composition & method & longitudinal speed of sound [km/s] \\
\hline
ZnS (F-43m, from the elastic moduli and density) & experiment & 5.4 \\